Bi (R-3m, film): Band gap (positive = gap, negative = band overlap) fitted to Hall carrier density versus temperature, for a Bi/Sb superlattice of 35 A Bi / 5 A Sb with (0001) interfaces; the same fit, of limited absolute accuracy, gives -25 meV for a pure Bi film by measurement -> value -50 meV